The conduction band of Ba2TeO lies approximately 2.93 eV above its valence band. Cd0.97Be0.03Te possesses a band gap of approximately 1.61 eV. Cd5Te4Se possesses a band gap of 1.43 eV. Take the band gap of Sr2Ni0.8Zn0.2TeO6 to be about 3.76 eV.